Some typical values of the band gap are 0.82 eV for TlSbSe2, 0.45 eV for EuZn2Sb2, 1.43 eV for Ba2AsSbSe5 and 0.82 eV for NaSb.